Experimental results

- Zr0.98Hf0.02S0.97Se1.03 (P-3m1): unit cell (experimental) c = 6.046 Å
- CoO (Fm-3m): unit cell (experimental) a = 4.267 Å, 9.71 Å³ per atom
- K2Na2Sm4Nb2O13 (C2/c, 294 K): unit cell (experimental) 14.97 Å³ per atom
- KTaO3 (Pm-3m, 298 K): unit cell (experimental) a = 3.988 Å, 12.69 Å³ per atom
- Cd3B2O6 (Pnnm, 290 K): unit cell (experimental) a = 4.786 Å, b = 5.968 Å, c = 9.012 Å, 11.70 Å³ per atom
- DyBO3 (C2/c, powder): unit cell (experimental) a = 11.376 Å, b = 6.576 Å, c = 9.609 Å
- C2H3O2 (P21/c, 120 K): unit cell (experimental) 8.58 Å³ per atom
- NiPS3 (C2/m): unit cell (experimental) a = 5.812 Å
- H15RhBr3N5 (Pnma): unit cell (experimental) a = 13.8 Å, b = 10.83 Å, c = 6.974 Å, 10.86 Å³ per atom
- Ti5AlSn2 (I4/mcm, powder): unit cell (experimental) a = 10.558 Å, c = 5.262 Å
- KH9C6O8 (P21, 296 K): unit cell (experimental) 9.23 Å³ per atom
- Ce5Ge2Rh (Pnma): unit cell (experimental) a = 12.342 Å, b = 8.932 Å, c = 7.985 Å, 27.51 Å³ per atom